Table 2. Energy gap of some solids
Material	E_g (eV)
BaY₂NiO₅	2.3
SrBi₂O₆	1.93
CsSc(SeO₃)₂	5.2
MgTi₂(PO₅)₂	3.37
Li₂W₂O₇	4.03
NdO	0